- DyNiIn0.7Sn0.3 (P-62m): unit cell (measured) a = 7.448 Å, c = 3.76 Å